Measured properties

| formula | magnetic order, measured |
|---|---|
| LiV(GeO3)2 (P21/c, down to 1.7 K, by nuclear magnetic resonance, on a polycrystal and single crystals) | antiferromagnetic |
| ScFeO3 (R3c, in a slightly canted G-type pattern, at 5 K) | antiferromagnetic |